What is the band gap of CrOCl? It is 2.8 eV.

Consider CsPb2Cl0.93Br4.07, which has a band gap of approximately 3.88 eV.

RbGeCl3 possesses a band gap of around 3.9 eV.

Eg(Hg2Cl2) = 3.5 eV.

Ba1.724H2.447Cl has a 3.1 eV band gap.

Bi12O15Cl6 has a band gap of approximately 2.54 eV.